Table 5. Band-gap energy of some solids
Material	E_g (eV)
TiSnO3	1.82
strontium titanium oxide (SrTiO3)	3.2